CuBS2
Bandgap: 3.61 eV

CuTe2Br
Bandgap: 1.2 eV

Nb8Cu2O21
Bandgap: 1.65 eV

Ba3ScInO5Cu2S2
Bandgap: 2.41 eV

Cu2ZnSn0.1Ge0.9S4
Bandgap: 2.2 eV

CuAlTe2
Bandgap: 2.06 eV